Consider SnI2(O3F)2, which has a forbidden gap of 4.08 eV. K2SbF2Cl3 has a forbidden gap of approximately 4.01 eV. For SbF3, Eg = 4.3 eV. CeSF is a semiconductor. Its forbidden gap is 2.08 eV.